Band gap
- BaHf0.057Zr0.943S3: 1.87 eV
- Ba2TbBiO6: 0.92 eV
- BaSi2: 1.3 eV
- Ba2B5O9Cl: 6.56 eV
- Ba2YInSe5: 2.31 eV
- BaZn(SeO3)2: 3.8 eV
- Ba5Ta4O15: 3.9 eV
- LiBa2InS4: 3.05 eV
- BaZr0.9999Bi0.0001O3: 4.9 eV
- K2BaP2S6: 4.1 eV